{"formula": "TaTe2 (C2/m): Monoclinic angle beta of C2/m TaTe2 at about 12.5 GPa; it falls under compression from about 111 degrees at ambient pressure, a change of about -2.5 degrees", "source": "experimental", "value [degree]": 108.5}